Another example is Ba4SiSb2Se11, with a band gap of around 1.43 eV. CdIn2Se2S2's band gap is around 1.95 eV. In4Se3 possesses a band gap of 0.65 eV. How wide is the band gap in KGaGeSe4? It's 2.32 eV. It takes about 0.9 eV to lift an electron across the band gap of BaBiSe3. For Se0.5Te0.5, Eg = 0.75 eV.